HfSe₂ possesses a band gap of approximately 1.13 eV. The band gap of Cu₂ZnGeSe₄ is 1.63 eV. Y4O4Se2.83 is a semiconductor whose band gap is around 1.28 eV. For Sr₃Sc₂Cu₂Se₂O₅, the band gap is 2.9 eV.